Ti5Ge3 has a forbidden gap of 0 eV. It is a metal. The conduction band of SrTiN2 lies 1.63 eV above its valence band.